Band gap
- CsPbBr1.2Cl1.8: 2.65 eV
- KPb2Br5: 4.12 eV
- Cs2AgTlBr6: 0.95 eV
- CuTeBr: 1.4 eV
- Cs3Bi2Br6.75Cl2.25: 2.67 eV
- Cs3Bi2Br4.44I4.56: 2.13 eV